The accepted value for the band gap of trilead tetraoxide is approximately 2.14 eV. The band gap in samarium orthoniobate amounts to 4.95 eV. The accepted value for the band gap of BaCoSO is approximately 1.3 eV. Strontium niobium oxynitride (SrNbO₂N) is a semiconductor with a band gap of approximately 1.8 eV.